Band gap
- Si0.068Ge0.916Sn0.016: 0.71 eV
- CeNiSi2: 0 eV
- OsSiZr: 0 eV
- Mn4Si7: 0.6 eV
- lanthanum disilicide (LaSi2): 0 eV
- SrAlSi: 0 eV
- IrSi3As3: 1.2 eV
- dicalcium silicide: 0.9 eV
- Ag8SiSe6: 0.97 eV
- osmium monosilicide (OsSi): 0.34 eV